C₃H₇NO₂S is known to have a forbidden gap of 4.68 eV. Bi₂BrIO₂'s forbidden gap is 1.86 eV. CsBr has a 7.3 eV forbidden gap. The conduction band of Cs₂SnGeBr₆ lies 1.9 eV above its valence band. The forbidden gap is 4.39 eV in CuAlBr₃Cl, against 0.37 eV in Nb₃Br₈. C₁₆H₂₄Br₂Cl₂CuN₂ is characterized by a forbidden gap of 2.09 eV. The conduction band of BiSBr lies 1.88 eV above its valence band. NbBr₅ is a semiconductor whose forbidden gap is 2.0 eV. Cs2SnCl2.97Br3.03 has a 3.59 eV forbidden gap.